For Sb4Br2O5, Eg = 3.4 eV. RbSb is known to have a band gap of around 0.88 eV. For Ba2GdSbO6, Eg = 4.46 eV. Sb4Cl2O5 has a 3.4 eV band gap.